calcium boride (CaB6)
Energy gap: 1.0 eV

Ca5In2Sb6
Energy gap: 0.64 eV

calcium metatantalate
Energy gap: 4.0 eV

calcium sulfide
Energy gap: 4.4 eV

calcium iridate (CaIrO3)
Energy gap: 0.34 eV

monocalcium ferrite
Energy gap: 1.9 eV